Band gap
- SiSbTe₃: 0.6 eV
- IrSiZr: 0 eV